Another example is LaGaS2O, with a band gap of 3.0 eV. The accepted value for the band gap of SbO2 is approximately 3.26 eV. Y2InSbO7 has a 2.62 eV band gap. Sr2GeGa2S6O has a 3.15 eV band gap. Consider Li0.016Ni0.984O, which has a band gap of 3.85 eV. The band gap in C3H7NO2S amounts to 4.68 eV. How wide is the band gap in AgCNO? It's about 4.0 eV. How wide is the band gap in CsH3(SeO3)2? It's 4.77 eV. With a band gap of 2.81 eV, Ti0.95Zr0.05O2 is a semiconductor. The valence and conduction bands of Ba2Mg(BO2)6 are separated by 6.97 eV.